Table 6. Band-gap energy of some solids
Material	$E_g$ (eV)
Rb2InP2S7	3.23
InCuSnS4	1.52
In4S5	0.9
UIn3	0
Gd2InSbO7	2.9
Cu0.2Ag0.8InTe2	0.93